Take the band gap of Pb0.1Cd0.9I2 to be around 2.96 eV.

PbCrO4's band gap is approximately 2.3 eV.

For TlPb2Br3I2, Eg = 2.53 eV.

Take the band gap of Pb19As26S58 to be around 1.59 eV.

GePb4Se5 is known to have a band gap of around 0.35 eV.

Ca2PbO4 is a semiconductor. Its band gap is approximately 2.94 eV.

PbS3Ta is a metal (Eg = 0 eV).

Take the band gap of Pb2BO3Br to be 3.33 eV.

Sr2PbO4 is characterized by a band gap of approximately 1.75 eV.

The valence and conduction bands of Pb9Sb22S42 are separated by about 1.48 eV.